As measured, HfC0.5N0.35 (Fm-3m) is found to have a unit cell of a = 4.61 Å. As measured, CrP3O9 (Cc, 293 K) is found to have a unit cell of 11.9 Å³ per atom. Tl2HgGeSe4 (I-42m) was studied experimentally, and its unit cell equals a = 7.99 Å, c = 6.76 Å. As measured, Ga (R-3m, 191 K) is found to have a unit cell of a = 9.09 Å, c = 17.02 Å, 18.4 Å³ per atom. Na3NpO4 (Fmmm, powder, 295 K) was studied experimentally, and its unit cell equals c = 13.35 Å. YbBPd3 (Pm-3m) was studied experimentally, and its unit cell equals a = 4.09 Å, 13.7 Å³ per atom. YNiPb (Pnma, powder) was studied experimentally, and its unit cell equals a = 7.15 Å, b = 4.51 Å, c = 7.75 Å. CeNi2B2C (I4/mmm) was studied experimentally, and its unit cell equals a = 3.64 Å, c = 10.22 Å. ReRh2 (P63/mmc) was studied experimentally, and its unit cell equals a = 2.72 Å, c = 4.35 Å. As measured, NdAl5Ni2 (Immm, polycrystal) is found to have a unit cell of c = 9.57 Å. LaRe2Si2 (Imma) was studied experimentally, and its unit cell equals a = 4.12 Å, b = 4.21 Å, c = 20.89 Å, 18.1 Å³ per atom. As measured, C6H5NCl2 (P21/c, 120 K) is found to have a unit cell of 11.8 Å³ per atom.